Values from experiment

- PBr3O (Pnma): melting point (experimental) 329 K
- TlSn2I5 (I4/mcm): melting point (experimental) 587 K
- Mg3Bi2 (Im-3m): melting point (experimental) 1094 K
- GaAs (F-43m): melting point (experimental) 1514 K
- PbBr2 (Pnma): melting point (experimental) 644 K
- YbPb3 (Pm-3m): melting point (experimental) 1013 K
- Br (Cmce): melting point (experimental) 266 K
- BeF2 (P6222): melting point (experimental) 825 K
- Ar (Fm-3m, at the triple point): melting point (experimental) 83.8 K
- BaP3 (P21/c): melting point (experimental) 1105 K
- AgSc (Pm-3m): melting point (experimental) 1503 K